RhSi₃Th is metallic, so its band gap is 0 eV.

For GdRh₃B, the band gap is zero.